Lu0.5Tm0.5VO4 has a 3.66 eV band gap.

Lutetium(III) sulfide (Lu₂S₃) is known to have a band gap of 3.18 eV.

Lutetium monosilicide (LuSi) is a metallic conductor, and has no band gap.

Consider Li₂TiTeO₆, which has a band gap of 3.67 eV.